GaMo3
Band gap: 0 eV

In0.14Ga0.86Sb
Band gap: 0.55 eV